Table 6. Band gap of some solids
Material	$E_g$ (eV)
CsCa2Nb3O10	3.65
Ca4Al2O6Fe2As2	0
Ca2CuO3	1.7
ScCuCa0.05O2	3.93
CaTa2O6	4.0
CaNi3	0